Table 4. Forbidden gap of some solids
Material	E_g (eV)
copper iron tin sulfide	1.5
ScPd2Sn	0